LaBrC
Bandgap: 0 eV

CsPbBr1.8Cl1.2
Bandgap: 2.53 eV

TlPb2Br0.5I4.5
Bandgap: 2.39 eV

H₄Pb₃C₄Br₄O₄
Bandgap: 3.71 eV

NaBr
Bandgap: 7.5 eV

CuBr
Bandgap: 2.99 eV